| Compound | E_g (eV) |
|---|---|
| LaNi2 | 0 |
| LaCuOTe | 2.31 |
| La3WO6Cl3 | 3.84 |
| La2TeO6 | 4.3 |
| LaB4 | 0 |
| LaZn | 0 |
| LaRh2As2 | 0 |
| LiLa3GeS7 | 3.02 |
| LaMnPO | 1.0 |
| La3LuSe6 | 1.26 |